| Material | Energy gap (eV) |
|---|---|
| Pb2Pd(SeO3)2Cl2 | 1.96 |
| Na3BiO4 | 2.61 |
| samarium tantalate | 3.68 |
| YBa2Cu3O6 | 1.7 |